Experimental results

When CuSe2O5 (C2/c, 292 K) is measured, the unit cell is 13.97 Å³ per atom.

Researchers measured Tb5Ni2In4 (Pbam, powder, 130 K) and found that its unit cell is b = 17.893 Å.